E_g(Ga0.6In0.4Sb) = 0.4 eV.

In is a metal, with no gap.